Na₂In₂GeS₆ has a 3.17 eV band gap. NbGe₂ is a metal (Eg = 0 eV). The conduction band of Ag₂PbGeS₄ lies 1.68 eV above its valence band. Cu2.09Zn1.06Ge0.95Se4 is a semiconductor. Its band gap is 1.31 eV.